Mo2NiB2
Energy gap: 0 eV

KZn2BO3Cl2
Energy gap: 6.39 eV

Cr3B4
Energy gap: 0 eV

AlSnBO4
Energy gap: 3.73 eV

ZrB12
Energy gap: 0 eV

NiB
Energy gap: 0 eV